Experimental results

Researchers measured Cd0.95Mg0.05Te (F-43m, Near-infrared transmittance) and found that its band gap is 1.53 eV.
Researchers measured GaAs0.77P0.23 (F-43m, photoluminescence, 300 K) and found that its band gap is 1.69 eV.
Researchers measured Cs2AgBr2I (Pnma, powder, UV-vis absorption) and found that its band gap is 3.53 eV.
Researchers measured GaN (F-43m, film, photoluminescence excitation edge, 10 K) and found that its band gap is 3.33 eV.
Researchers measured CsInSn2S6 (R-3m, powder, layered SnS2-derived, trigonal, UV-Vis diffuse reflectance, 300 K) and found that its band gap is 2.47 eV.
Researchers measured TiCdO3 (Pnma, powder, diffuse reflectance) and found that its band gap is 2.8 eV.
When CsSnBr2Cl (Pm-3m, diffuse reflectance) is measured, the band gap is 2.1 eV.
Researchers measured Ag2In2GeSe6 (Cc, optical absorption edge, 100 K) and found that its band gap is 1.62 eV.